Table 8. Gap of some solids
Material	E_g (eV)
Cs2SnCl5.77Br0.23	4.63
CsTi0.5W1.5O6	3.5
Cs2Hg3S4	2.81
CsSnI2Br	1.4